Laboratory data

Ta4Ni2C (Fd-3m, powder) was studied experimentally, and its unit cell equals a = 11.61 Å. As measured, WO3 (P21/c) is found to have a unit cell of 13.2 Å³ per atom. ZrZn2 (Fd-3m) was studied experimentally, and its unit cell equals a = 7.39 Å. As measured, C9SF5 (P-1, 90 K) is found to have a unit cell of 12.1 Å³ per atom.